Some typical values of the forbidden gap are 0 eV for Li₂Pt₃B, 2.62 eV for Li₂MgSnSe₄, 4.15 eV for Li₃GaN₂, 10.3 eV for LiYF₄, 4.0 eV for LiInO₂ and 4.1 eV for Li₂WO₄.